Consider Bi2Te1.6S1.4, which has a bandgap of around 0.2 eV. The bandgap of Sc2S3 is 2.8 eV. The conduction band of KBiS2 (alloy) lies 1.23 eV above its valence band. For CeErS3, E_g = 1.3 eV. Take the bandgap of CaGa2S4 to be about 4.2 eV. Ce2S3 is a semiconductor with a bandgap of 2.0 eV. Ba3Zr2S7's bandgap is 1.28 eV. Cu2CdGeS1.6Se2.4 and CsHfCuS3 have bandgaps of 1.61 and 1.7 eV, respectively. For K(NiS)2, the bandgap is zero.